K₂ZnSn₂Se₆ possesses a gap of about 1.71 eV.

It takes 2.62 eV to lift an electron across the gap of Cu₂BaSiSe₄.

What is the gap of Re₆Se₈Cl₂? It is around 1.58 eV.

The conduction band of NaYbSe₂ lies 1.9 eV above its valence band.